Li₂ZrTeO₆ exhibits a band gap of 4.06 eV.

With a band gap of 2.1 eV, Ce₂TeO₂ is a semiconductor.

How wide is the band gap in GaTe0.6Se0.4? It's 1.78 eV.

It takes 0.95 eV to lift an electron across the band gap of copper indium ditelluride (CuInTe₂).

The band gap in Sr₂CdTeO₆ amounts to about 3.8 eV.

Another example is ZrGeTe₄, with a band gap of 0.5 eV.